| Material | $E_g$ (eV) |
|---|---|
| UB4 | 0 |
| BP | 2.0 |
| KZn2BO3Cl2 | 6.39 |
| W5SiB2 | 0 |